Bandgap
- CsTaN2: 2.2 eV
- CaZn2N2: 1.9 eV
- Ni(CN)2: 2.0 eV
- lanthanum hafnium oxynitride: 3.35 eV
- NbN0.8: 0 eV
- C2H8CdI2N4S2: 3.83 eV
- SrTiN2: 1.63 eV
- dimolybdenum nitride (Mo2N): 0 eV
- manganese germanium nitride: 2.5 eV
- dichromium nitride: 0 eV